Trilithium tantalate is characterized by a band gap of 4.65 eV.

KDP (KH2PO4)'s band gap is around 7.0 eV.

It takes 7.0 eV to lift an electron across the band gap of quicklime (CaO).

What is the band gap of ZnFe4CoO8? It is 1.31 eV.